Another example is Cu2ZnSn0.8Si0.2Se4, with a band gap of 1.3 eV. It takes 0.15 eV to lift an electron across the band gap of CuIr₂S₄. Copper(I) chloride is known to have a band gap of around 3.4 eV. Copper germanium selenide (Eg = 0.78 eV) is a semiconductor. The conduction band of CsCuZrS₃ lies 1.42 eV above its valence band. SrCu₂As₂ is metallic, so its band gap is 0 eV.